Laboratory data

Cd(GaS2)2 (I-4, powder): Pressure derivative of the bulk modulus, B0' = dB/dP (positive: stiffens on compression), from a Birch-Murnaghan fit for the defect-chalcopyrite phase (stable to 17 GPa) with B0 = 64 GPa by measurement -> value 4.1 1
Sb2Te3 (R-3m, nanostructure): Pressure derivative of the bulk modulus, B0' = dB/dP, from a Birch-Murnaghan fit of cell volume against pressure in the rhombohedral phase up to about 10 GPa (B0 = 40.6 GPa); positive means stiffening under pressure by measurement -> value 5.1 1